With a band gap of 0.88 eV, HfS1.81Te0.19 is a semiconductor. Ag3AuTe2 is characterized by a band gap of 0.58 eV. How wide is the band gap in thulium monotelluride (TmTe)? It's around 0.3 eV. Lanthanum(III) telluride (La2Te3) has a 1.4 eV band gap. ZnSe0.91Te0.09 has a wider band gap (2.42 eV) than Tl4PbTe3 (0.19 eV). Germanium telluride (GeTe) has a 0.7 eV band gap. The band gap in Zn2Te3O8 amounts to about 3.75 eV. How wide is the band gap in rubidium hexabromotellurate(IV)? It's around 2.19 eV. Zinc indium telluride exhibits a band gap of about 1.4 eV.